Values from experiment

[measured] MgB2 (P6/mmm, powder): bulk modulus = 151 GPa
[measured] Bi2Ga4O9 (Pbam, powder): bulk modulus = 102 GPa
[measured] TbH3 (P-3c1): bulk modulus = 81 GPa
[measured] Cd3P2 (P42/nmc, powder, 295 K): bulk modulus = 64.7 GPa
[measured] UAsS (P4/nmm): bulk modulus = 105 GPa
[measured] CuFe2S3 (Pnma, orthorhombic cubanite, 300 K): bulk modulus = 55 GPa
[measured] Ce2O3 (P-3m1, powder): bulk modulus = 111 GPa
[measured] CaMg(CO3)2 (R-3, powder, dolomite, ordered, 298 K): bulk modulus = 90.7 GPa
[measured] Bi2Te1.75Se1.19 (R-3m): bulk modulus = 34.5 GPa
[measured] B6Se (Pmna, powder, orthorhombic, 300 K): bulk modulus = 143.9 GPa
[measured] TaB2 (P6/mmm, powder, AlB2-type hexagonal): bulk modulus = 336.3 GPa
[measured] YbH2 (Pnma, powder): bulk modulus = 40.2 GPa
[measured] Sm2Zr2O7 (Fd-3m): bulk modulus = 173 GPa
[measured] ZrFe2 (Fd-3m, polycrystal): bulk modulus = 129 GPa
[measured] Mg0.997Al1.998Cr0.002Zn0.003O4 (Fd-3m): bulk modulus = 193 GPa
[measured] Ba2YCu3O7 (Pmmm): bulk modulus = 114.8 GPa